{"formula": "LuCuB5O10 (Iba2)", "source": "measured", "unit cell": "a = 6.184 Å, b = 8.458 Å, c = 12.609 Å, 9.70 Å³ per atom"}
{"formula": "BaCrO4 (Pnma)", "source": "measured", "unit cell": "a = 9.103 Å, b = 5.526 Å, c = 7.337 Å, 15.38 Å³ per atom"}
{"formula": "GaAs (P63mc, powder)", "source": "measured", "unit cell": "a = 3.989 Å, c = 6.564 Å"}
{"formula": "NaC6O3NH6S (P21/c, 298 K)", "source": "measured", "unit cell": "11.04 Å³ per atom"}
{"formula": "Sr8Fe3N8 (C2/m, 295 K)", "source": "measured", "unit cell": "18.96 Å³ per atom"}
{"formula": "NiTa2O6 (P42/mnm, powder, tri-rutile)", "source": "measured", "unit cell": "a = 4.722 Å, c = 9.15 Å"}
{"formula": "Ba2Zn0.991O1.989Cu2Se2 (I4/mmm, 100 K)", "source": "measured", "unit cell": "a = 4.187 Å, c = 18.958 Å"}
{"formula": "ErGaCo (Pnma)", "source": "measured", "unit cell": "a = 6.973 Å, b = 4.35 Å, c = 6.98 Å, 17.64 Å³ per atom"}
{"formula": "CuH16C6N12Cl6 (P2/c, 293 K)", "source": "measured", "unit cell": "10.96 Å³ per atom"}
{"formula": "Re0.026Pt0.974 (Fm-3m)", "source": "measured", "unit cell": "a = 3.923 Å"}
{"formula": "Dy0.8Ho0.2MnO3 (Pnma, orthorhombic perovskite, Pbnm setting, 4 K)", "source": "measured", "unit cell": "a = 5.268 Å, b = 5.835 Å, c = 7.358 Å"}
{"formula": "Cu5Sn2S7 (C2, powder, 293 K)", "source": "measured", "unit cell": "a = 12.058 Å, b = 5.406 Å, c = 8.503 Å"}
{"formula": "Li3BrO (Pm-3m)", "source": "measured", "unit cell": "a = 4.056 Å, 13.35 Å³ per atom"}
{"formula": "FeSiO3 (Pbca)", "source": "measured", "unit cell": "a = 5.239 Å, b = 18.417 Å, c = 9.073 Å, 10.94 Å³ per atom"}
{"formula": "KAuC2N2 (R-3)", "source": "measured", "unit cell": "a = 7.28 Å, c = 26.36 Å, 22.41 Å³ per atom"}
{"formula": "Pd5InAs (P4/mmm, powder)", "source": "measured", "unit cell": "a = 3.986 Å, c = 6.981 Å"}
{"formula": "Sr0.9955Pr0.003Ti0.6Zr0.4O3 (I4/mcm)", "source": "measured", "unit cell": "a = 5.63 Å, c = 7.962 Å"}
{"formula": "RbV3O8 (P21/m)", "source": "measured", "unit cell": "c = 7.862 Å"}
{"formula": "Ba0.996La0.004Ti0.999Fe0.001O3 (P4mm, doped, tetragonal perovskite, 300 K)", "source": "measured", "unit cell": "a = 3.993 Å, c = 4.032 Å"}
{"formula": "La5Sn3Cl (P63/mcm)", "source": "measured", "unit cell": "a = 9.603 Å"}
{"formula": "CrVMoO7 (P-1, 153 K)", "source": "measured", "unit cell": "a = 5.527 Å, b = 6.582 Å, c = 7.865 Å"}
{"formula": "BaCu2GeS4 (P3121, 296 K)", "source": "measured", "unit cell": "a = 6.209 Å"}
{"formula": "SrSi6N8 (Imm2)", "source": "measured", "unit cell": "a = 7.855 Å, b = 9.26 Å, c = 4.801 Å, 11.64 Å³ per atom"}
{"formula": "Fe1.8738Al0.1262O3 (R-3c)", "source": "measured", "unit cell": "a = 5.025 Å, c = 13.753 Å"}